| Material | Bandgap (eV) |
|---|---|
| calcium diantimonide | 0 |
| dicalcium stannide | 0.9 |
| calcium pyrovanadate | 2.67 |
| CaAs3 | 0.17 |
| CaLa4Ti4O15 | 3.79 |
| dicalcium stannate | 5.05 |
| Ca2Ge7O16 | 5.5 |
| calcium metal | 0 |
| CaMg1.42Zn0.58N2 | 2.8 |
| Cd0.5Ca0.5O | 2.83 |